Eg(HgIn2S4) = 2.0 eV. KHgSb is a narrow-gap material whose energy gap is around 0.2 eV. BaHgSnS4 possesses an energy gap of 2.77 eV. HgSn is a metallic conductor, and has no energy gap. Hg2Nb2O7 is known to have an energy gap of 1.8 eV. KHgAs is a narrow-gap material. Its energy gap is approximately 0.14 eV.